composition	lattice energy (lab-measured) [kJ/mol]
H8C5 (P-421c, give or take 2, with the calculated vibrational share taken off, from the enthalpy of sublimation)	72